Nd4Sb3 (I-43d, with canted moments, at 2 K, by magnetisation measurements, on a polycrystal) | lab-measured | magnetic order ferromagnetic
Ga3Np (Pm-3m, by magnetisation and Mössbauer measurements, on a polycrystal, at low temperature) | lab-measured | magnetic order ferromagnetic